Bandgap
- Ca₃Ir₄Sn₁₃: 0 eV
- Ca₃N₂: 1.55 eV
- CaFeSeO (Pnma): 1.83 eV
- CaC₆: 0 eV